Mercury(II) bromide iodide (HgIBr) is a semiconductor. Its band gap is approximately 2.7 eV.

Take the band gap of Re6S8Br2 to be around 1.7 eV.

Potassium hexabromotellurate (K2TeBr6) is a semiconductor whose band gap is 2.17 eV.

The conduction band of barium fluorobromide (BaBrF) lies about 8.3 eV above its valence band.